{"formula": "SnO2 (P42/mnm): Mode Grüneisen parameter (B/ω)(dω/dP) of the soft B1g Raman mode (119 cm-1) of rutile-type SnO2 under hydrostatic pressure (negative means the frequency falls under compression)", "source": "measured", "value [dimensionless]": -8.56}
{"formula": "GaSb (F-43m): Effective distribution (segregation) coefficient of Cu in GaSb during Czochralski growth: Cu concentration in the crystal divided by that in the melt (uncertainty 0.0006); far below 1 means the crystal rejects Cu", "source": "measured", "value [dimensionless]": 0.0021}
{"formula": "BN (F-43m): Mode Grüneisen parameter, -dln(frequency)/dln(volume), of the zone-centre TO Raman phonon of cubic BN under hydrostatic pressure; positive means the phonon stiffens on compression", "source": "measured", "value [dimensionless]": 1.188}
{"formula": "TaC (Fm-3m, powder): Logarithmic volume derivative q = dln(gamma)/dln(V) of the thermal Grüneisen parameter, fitted to pressure-volume-temperature data up to about 32 GPa and 1073 K. Positive means that gamma falls on compression. Poorly constrained: 1 ± 2", "source": "measured", "value [dimensionless]": 1}
{"formula": "InAs (F-43m): Mode Grüneisen parameter -dln(frequency)/dln(volume) of the zone-centre TO phonon of zinc-blende InAs under hydrostatic pressure; positive means the mode stiffens under compression", "source": "measured", "value [dimensionless]": 1.2}
{"formula": "WO3 (Pm-3m, nanostructure, 4 K): EPR g factor, parallel component, of Cu2+ (S = 1/2) in cubic WO3 nanoparticles with 0.5 to 2 mol% Cu. It is larger than the perpendicular one (2.085), which marks a tetragonally (Jahn-Teller) distorted oxygen octahedron around the Cu", "source": "measured", "value [dimensionless]": 2.42}
{"formula": "V (Im-3m, 300 K): Pressure derivative of vanadium's bulk modulus at zero pressure, dK/dP (positive means stiffer under compression; uncertainty 0.06), from an AP2 fit with K0 = 158.9(13) GPa to 300 K volumes under quasi-hydrostatic compression to about 120 GPa, a range that includes the slight rhombohedral distortion above 40 GPa", "source": "measured", "value [dimensionless]": 3.58}
{"formula": "InCuSe2 (I-42d, film, 803 K): Poisson ratio ν (±0.07) linking out-of-plane to in-plane strain under biaxial stress, ε⊥ = −2ν/(1−ν)·ε∥ (positive: in-plane compression expands the film along its normal). From the change of the 112 spacings as about 0.13% compressive in-plane strain relaxed in a polycrystalline CuInSe2 film at 530 °C; not specific to the (100) plane", "source": "measured", "value [dimensionless]": 0.3}
{"formula": "Mn(GaSe2)2 (I-4, 300 K): Mode Grüneisen parameter (-dln ω/dln V) at 300 K of the E Raman mode numbered 1 of the 13 between 60 and 300 cm-1; for a change of volume (hydrostatic, not biaxial strain); positive means the mode stiffens on compression", "source": "measured", "value [dimensionless]": 0.19}
{"formula": "LaTiO3 (Pnma, film): Ratio c/a of out-of-plane to in-plane pseudocubic lattice parameter of a coherent pseudocubic (001) LaTiO3 film under +0.58% (tensile) biaxial misfit strain on NdScO3", "source": "measured", "value [dimensionless]": 0.992}
{"formula": "Pb (Fm-3m, film, (111) face): Exponent alpha with which the even-odd oscillation of the work function dies away with thickness, as 1/N^alpha for N atomic layers, fitted to measurements on (111)-oriented Pb islands up to 14 layers thick on Si(111)", "source": "measured", "value [dimensionless]": 1.02}
{"formula": "ZrB12 (Fm-3m, 300 K): Isothermal mode Grüneisen parameter, B0 dln(omega)/dP with B0 = 234 GPa, of the main acoustic-phonon (Zr vibration) peak near 140 cm-1, from the disorder-activated one-phonon Raman spectrum, under pressure up to 4 GPa (not biaxial strain) at 300 K; positive means the phonon stiffens on compression; uncertainty 0.1", "source": "measured", "value [dimensionless]": 1.2}
{"formula": "K (Im-3m, 298 K): Thermodynamic Grüneisen parameter of bcc K at 298 K under 10 kbar of hydrostatic pressure (V/V0 = 0.820); down from 1.27 at zero pressure", "source": "measured", "value [dimensionless]": 0.92}
{"formula": "TiN (Fm-3m, powder): Mode Grüneisen parameter (-dln(frequency)/dln(volume)) of the longitudinal acoustic (LA) Raman band of rock-salt TiN, compressed in a diamond anvil cell up to about 60 GPa (volume compression, not uniaxial [001] stress). Positive means the band stiffens on compression. Uncertainty 0.15", "source": "measured", "value [dimensionless]": 0.54}